Measured properties

CsHgBr3 (P32, trigonal noncentrosymmetric, 296 K) by measurement -> unit cell a = 8.048 Å, c = 9.904 Å
Ba2InSbTe5 (Pnma, 153 K) by measurement -> unit cell a = 13.782 Å, b = 4.573 Å, c = 20.184 Å, 35.34 Å³ per atom